Na₂IrO₃ is known to have a band gap of around 0.42 eV.

NaSbSe₂ is characterized by a band gap of 1.3 eV.

It takes 3.65 eV to lift an electron across the band gap of Cs₂NaYI₆.

Na₂W₄O₁₃ has a wider band gap (3.1 eV) than NaIn₅S₈ (2.4 eV).

Sr3.00N0.97O0.050Bi1.060 has a band gap of 0.89 eV.